FeSi (Pm-3m, powder, 300 to 1273 K): Volumetric thermal expansion of FeSi in the P2_13 (B20) structure rather than the CsCl type: the constant term a0 of the B20 phase's own coefficient alpha(T) = a0 + a1*T, with a1 = 1.51e-8 1/K^2 and T in kelvin, fitted from 300 to 1273 K (not a difference between phases) by measurement -> value 3.88 1e-5 1/K
SiO2 (P41212, along a, 273 K): Linear thermal expansion coefficient along a of α-quartz (P3221) at 0 °C, from a polynomial fit to published measurements (positive = expands on heating). It is lower than the 20.1e-6 1/K along a that the same review fits for α-cristobalite (P41212) over 300-550 K by measurement -> value 1.354 1e-5 1/K